The band gap is 2.21 eV for Rb3Ta2AsS11, 1.68 eV for Tl2Sn(AsS3)2, 2.16 eV for AlAs, 0.17 eV for As0.72P0.28, 0.8 eV for RuPAs and 0.7 eV for In3As2P.